Some typical values of the band-gap energy are 0 eV for MgZn, 0.75 eV for Mg2Ge0.6Si0.4, 5.96 eV for tristrontium magnesium disilicate, 0 eV for TlMg, 0.22 eV for MgTi(NiSb)2 and 2.04 eV for Cs2MgGe3Se8.